For CoTa2O6, the band gap is 3.22 eV. The band gap of Sr5Ta4O15 is around 4.75 eV. Consider BaSrTa2(NO2)2, which has a band gap of 1.95 eV. What is the band gap of OsTa? It has none, as it is a metal. K3Ta3B2O12 possesses a band gap of around 4.0 eV. CaTa4O11 is a wide-gap material whose band gap is around 4.4 eV.